The band gap is 0.68 eV for GaAs0.25Sb0.75 and 0.8 eV for germanium arsenide.